For Ga1.04In0.96P2, Eg = 1.9 eV. Consider Bi₂Ga₄O₉, which has a band gap of approximately 2.75 eV. Ga₅V₂ is metallic, so its band gap is 0 eV. Zr₂Fe is metallic, so its band gap is 0 eV.